RuO2 (P42/mnm, powder): Solubility limit of W on the Ru site of rutile RuO2 at 1100 °C: single-phase Ru1-xWxO2 forms from x = 0 up to this x by measurement -> value 0.13 W fraction x of the cation sites